For Na2Zn2S3, E_g = 3.6 eV. Cu2ZnSn0.3Ge0.7S4 is a semiconductor. Its band gap is around 1.98 eV.